composition, source, unit cell
IrO2 (P42/mnm), experimental, "a = 4.51 Å, c = 3.16 Å, 10.7 Å³ per atom"